BaCuSeF
Bandgap: 3.0 eV

LaSF
Bandgap: 2.8 eV

LaS0.254Se0.746F
Bandgap: 2.28 eV

PrSF
Bandgap: 2.6 eV

TiOF2
Bandgap: 2.97 eV

MnF2
Bandgap: 9.0 eV

RbPbCO3F
Bandgap: 4.1 eV

SnB2O3F2
Bandgap: 5.1 eV

BaAlBO3F2
Bandgap: 7.52 eV

CdF2
Bandgap: 8.0 eV